Some typical values of the gap are 3.02 eV for InGaZn₉O₁₂, 3.82 eV for Ga1.2In0.8O3, 0 eV for In₂Mo₆Te₆ and 0 eV for YIn₃.